With a bandgap of around 0.46 eV, PbGd2Te4 is a narrow-gap material. CsPbBr1.8Cl1.2 (Eg = 2.53 eV) is a semiconductor.